The valence and conduction bands of Li2O are separated by about 8.0 eV. With a band gap of 5.7 eV, Cs2LiYBr6 is an insulator. The band gap in Li2SrGeS4 amounts to 3.75 eV. LiVO3 is characterized by a band gap of 3.1 eV. Another example is Li2CdSiS4, with a band gap of 3.76 eV. For LiMgP0.83V0.17O4, E_g = 3.9 eV.